Tl4PbTe3 exhibits a bandgap of approximately 0.19 eV.

With a bandgap of 2.38 eV, Rb2TeCl6 is a semiconductor.

The accepted value for the bandgap of Ba3Ge2O4Te3 is 2.08 eV.

What is the bandgap of Bi2Te2S? It is about 0.22 eV.

The valence and conduction bands of Zn3Ga2Te6 are separated by 1.53 eV.

With a bandgap of 0.62 eV, Si2Sb2Te5 is a semiconductor.

It takes around 1.4 eV to lift an electron across the bandgap of CuTeI.

The bandgap of Ce2TeO2 is about 2.1 eV.

The bandgap in Hg2GeTe4 amounts to approximately 0.4 eV.

The bandgap of BaZn(TeO3)Cl2 is about 4.48 eV.